Measured properties

- Li2GeO3 (Cmc21): unit cell (experimental) a = 9.634 Å, b = 5.481 Å, c = 4.843 Å, 10.66 Å³ per atom
- BaTm2NiO5 (Pnma): unit cell (experimental) a = 12.2 Å, b = 5.659 Å, c = 6.974 Å, 13.37 Å³ per atom
- Pt(SCl3)2 (P-1): unit cell (experimental) a = 4.339 Å, b = 6.821 Å, c = 8.174 Å
- MgO (Fm-3m): unit cell (experimental) a = 4.198 Å, 9.25 Å³ per atom
- SrSe (Fm-3m, powder): unit cell (experimental) a = 6.236 Å
- Sr2Pb (Pnma): unit cell (experimental) a = 8.445 Å, b = 5.391 Å, c = 10.139 Å, 38.47 Å³ per atom
- C10H4CuN5O2 (P-1, 295 K): unit cell (experimental) 12.22 Å³ per atom
- Ni0.286Au0.714 (Fm-3m, nanostructure): unit cell (experimental) a = 3.95 Å
- La3Ni2B2N2.9 (I4/mmm, 295 K): unit cell (experimental) a = 3.72 Å, c = 20.54 Å
- ZnCu2SnS4 (I-4, film): unit cell (experimental) a = 5.429 Å, c = 10.832 Å
- Sb0.97Bi0.95S3.08 (Pnma, nanostructure): unit cell (experimental) a = 11.26 Å, b = 3.91 Å, c = 11.19 Å
- BaZrS3 (Pnma): unit cell (experimental) a = 7.06 Å, b = 9.981 Å, c = 7.025 Å
- SbAsPbS4 (P21/c): unit cell (experimental) 23.88 Å³ per atom
- ScAlMgO4 (R-3m, powder, rhombohedral YbFe2O4-type layered, hexagonal setting, 300 K): unit cell (experimental) a = 3.245 Å, c = 25.16 Å
- NaPtF6 (R-3, 100 K): unit cell (experimental) a = 5.17 Å
- MoNCl3 (P-1): unit cell (experimental) a = 9.14 Å, b = 7.67 Å, c = 8.15 Å
- H6C4O3 (P21/c, 110 K): unit cell (experimental) 8.72 Å³ per atom
- La2Hf2O7 (Fd-3m, polycrystal, 295 K): unit cell (experimental) a = 10.792 Å
- C5HF2 (P21/c, 180 K): unit cell (experimental) 12.46 Å³ per atom
- LuPb3 (Pm-3m, powder): unit cell (experimental) a = 4.786 Å
- V2Pb2O7 (P21/c): unit cell (experimental) 14.87 Å³ per atom
- Pr2CuO4 (I4/mmm): unit cell (experimental) a = 3.962 Å, c = 12.214 Å, 13.69 Å³ per atom
- Tc2O5F4 (P21/c, 133 K): unit cell (experimental) 14.42 Å³ per atom
- Ti1.044Al1.95Si0.006 (I41/amd): unit cell (experimental) a = 3.985 Å, c = 24.373 Å